Measured properties

ZnSnP2 (I-42d, polycrystal, 300 K) | measured | thermal conductivity 4.2 W/(m K)
KGd(WO4)2 (C2/c, 295 K) | measured | thermal conductivity 3.3 W/(m K)
Ho1.98Ni0.02O3 (Ia-3, 99.88% dense, 298 K) | measured | thermal conductivity 7.5 W/(m K)
Mg2Si (Fm-3m, 300 K) | measured | thermal conductivity 7.9 W/(m K)
BaBiO3 (C2/m, polycrystal, 300 K) | measured | thermal conductivity 1.2 W/(m K)
TbScO3 (Pnma, 350 K) | measured | thermal conductivity 2.9 W/(m K)
CaMg(SiO3)2 (C2/c, 300 K) | measured | thermal conductivity 5.4 W/(m K)
TlInTe2 (I4/mcm, 295 K) | measured | thermal conductivity 0.5 W/(m K)
Zn(GaO2)2 (Fd-3m, 295 K) | measured | thermal conductivity 23 W/(m K)
Sr3AlSb3 (Cmce, polycrystal, subtracted, 297 K) | measured | thermal conductivity 1.1 W/(m K)
Si (Fd-3m, 295 K) | measured | thermal conductivity 146 W/(m K)
Ca(HO)2 (P-3m1, along c, 298 K) | measured | thermal conductivity 1.9 W/(m K)
P (Cmce, along c, 300 K) | measured | thermal conductivity 28 W/(m K)